Laboratory data

compound, source, hole mobility [cm²/(V s)]
"SrCuP (P63/mmc, Hall, 300 K)", lab-measured, 30
"LaCuOSe (P4/nmm, film, Hall, 295 K)", lab-measured, 8
"BaSi2 (Pnma, film, Hall, 295 K)", lab-measured, 200
"CaCuP (P63/mmc, polycrystal, 1.6e+20 carriers per cm³, Hall, 298 K)", lab-measured, 101
"HoBiPt (F-43m, 2.6e+18 carriers per cm³, Hall, 300 K)", lab-measured, 1184
"LuSbPt (F-43m, 5.5e+19 carriers per cm³, Hall, 300 K)", lab-measured, 525
"SiSbTe3 (R-3, polycrystal, 5.5e+19 carriers per cm³, Hall, 295 K)", lab-measured, 58
"BaZn2Sb2 (Pnma, 3.2e+19 carriers per cm³, Hall, 295 K)", lab-measured, 54
"HfTe5 (Cmcm, 2.9e+18 carriers per cm³, along a, Hall, 300 K)", lab-measured, 3700
"HgI2 (P42/nmc, drift, 295 K)", lab-measured, 4
"GaAs (F-43m, 300 K)", lab-measured, 400
"InTe (I4/mcm, polycrystal, 6.8e+19 carriers per cm³, Hall, 295 K)", lab-measured, 21
"CoP3 (Im-3, polycrystal, 87% dense, 3.3e+19 carriers per cm³, Hall, 295 K)", lab-measured, 748
"Sm2SbO2 (I4/mmm, polycrystal, 4.8e+19 carriers per cm³, Hall, 300 K)", lab-measured, 0.271
"Ge0.99Ti0.01Te (R3m, 7.8e+20 carriers per cm³, Hall, 295 K)", lab-measured, 43.27
"AgGaTe2 (I-42d, 1.1e+16 carriers per cm³, Hall, 295 K)", lab-measured, 87